Rb2Hg6S7 has a 1.55 eV band gap.

Rubidium hydride is characterized by a band gap of about 4.91 eV.